BiTeI
Band gap: 0.38 eV

EuGa2Te4
Band gap: 1.1 eV